The energy gap of BaPb0.75Bi0.25O3 is 0 eV, as it is metallic. Another example is Cs3Bi2Br4.48Cl4.52, with an energy gap of approximately 2.78 eV. The energy gap is 1.79 eV in bismuth(III) oxyiodide, against 1.28 eV in Ba2FeBiS5. BiNi has an energy gap of 0 eV. It is a metal. Another example is Cs3Bi1.34Sb0.66Br9, with an energy gap of around 2.49 eV.